Eg(Ba2ZrTiO6) = 3.3 eV. The gap of Sr3Ti2O5F4 is about 3.51 eV. Take the gap of LaTiO3 to be around 0.2 eV. The gap in BaTi4O9 amounts to 3.7 eV.